Mn3AlN
Band gap: 0 eV

Mn4Ta2O9
Band gap: 3.5 eV

sodium manganese orthophosphate
Band gap: 5.18 eV

Mn3B4
Band gap: 0 eV